Energy gap
- Zn2InGaO5: 3.23 eV
- LiGaGe2Se6: 2.64 eV
- Sr2GaNbO6: 3.8 eV
- Ga0.6In1.4Se3: 2.09 eV
- ZnGa2GeN4: 3.02 eV
- Li0.9Zn0.1Ge1.9Ga0.1N3: 3.72 eV
- GaFeO3: 2.7 eV
- Li3GaN2: 4.15 eV
- CuGaTe2: 1.23 eV
- Li5GaSe4: 3.2 eV